formula	unit cell (experimental)
CsLuS2 (P63/mmc)	a = 3.98 Å
SnBiSbTe4 (R-3m)	a = 4.36 Å, c = 41.53 Å
CaBiCO4F (Pcca)	a = 5.36 Å, b = 13.58 Å, c = 5.36 Å, 12.2 Å³ per atom
SrPdPb (Pnma, 295 K)	c = 8.32 Å
ZrCuGeAs (P4/nmm)	a = 3.72 Å, c = 9.56 Å
Zr9Ni11 (I4/m)	a = 9.88 Å, c = 6.61 Å, 16.1 Å³ per atom
LaFe4Cu3O12 (Im-3, 100 K)	a = 7.42 Å, 10.2 Å³ per atom
BaYbCo4O7 (P31c)	a = 6.27 Å, c = 10.23 Å, 13.4 Å³ per atom
La3Cu3Bi4 (I-43d)	a = 9.97 Å
LiFeP (P4/nmm, powder, tetragonal 111-type, 300 K)	a = 3.7 Å
SnH4(NF)2 (C2/m, powder)	b = 3.25 Å
Li15Si4 (I-43d, powder, 295 K)	a = 10.73 Å
LuIn3 (Pm-3m)	a = 4.55 Å, 23.6 Å³ per atom
SrI2 (Pbca)	a = 7.9 Å, b = 15.22 Å, c = 8.22 Å, 41.2 Å³ per atom
BaMn2As2 (I4/mmm, tetragonal ThCr2Si2-type, 293 K)	a = 4.17 Å, c = 13.47 Å
PH5C2O6 (P21/c)	10.2 Å³ per atom
ZnC2O6N10H14Cl2 (P21/c, 173 K)	10.0 Å³ per atom
TbN (Fm-3m, powder)	a = 4.93 Å
Cs2RuO4 (Pnma, powder, orthorhombic, Pnma setting, 300 K)	a = 8.51 Å, b = 6.47 Å, c = 11.46 Å
Ca2Co12P7 (P-6)	a = 9.07 Å, c = 3.58 Å
B2S3 (P21/c)	20.0 Å³ per atom
N2H10ZnC4O10 (C2/c, 293 K)	8.9 Å³ per atom
CsCu4S3 (P4/mmm)	a = 3.98 Å, c = 9.69 Å
C6H14O5 (P21, 150 K)	8.0 Å³ per atom
CuGaSeTe (I-42d)	a = 5.82 Å, c = 11.55 Å
Ba7GeB3ClO13 (Pbam, 296 K)	a = 7.42 Å, b = 20.35 Å, c = 11.12 Å, 16.8 Å³ per atom
BaCa4Cu2N4 (P4/ncc)	a = 8.24 Å, c = 12.57 Å, 19.4 Å³ per atom
Cu2ZnGe0.7Si0.3Se4 (I-42m, 295 K)	a = 5.6 Å
CuH6Pb4S2O14 (P-1)	12.1 Å³ per atom
Y3Co13B2 (P6/mmm, powder, 295 K)	a = 5.01 Å, c = 10.85 Å
Lu2Ir2O7 (Fd-3m, powder, pyrochlore, 1.5 K)	a = 10.09 Å
V0.9Ti0.1 (Im-3m)	a = 3.05 Å